Band-gap energy
- AgAsSe2: 0.9 eV
- FeAgO2: 1.82 eV
- AgAlSe2: 2.55 eV
- Cu0.2Ag0.8InTe2: 0.93 eV